It takes 3.85 eV to lift an electron across the band gap of Li0.016Ni0.984O.

SiHO0.14 is a semiconductor whose band gap is 2.47 eV.

CrOCl is a semiconductor. Its band gap is approximately 2.8 eV.

What is the band gap of Li4WO5? It is 4.0 eV.

LaTaON2 (Eg = 2.0 eV) is a semiconductor.

The band gap in Fe2B2O5 amounts to approximately 3.6 eV.

Li2O is an insulator whose band gap is about 8.0 eV.

The band gap of Bi2TeO5 is 3.21 eV.

NdInO3 has a band gap of about 4.13 eV.

Eg(LiCoPO4) = 4.6 eV.